Cu2ZnSnS1.84Se2.16 is a semiconductor. Its bandgap is about 1.27 eV.

AgAlSnSe4's bandgap is 1.85 eV.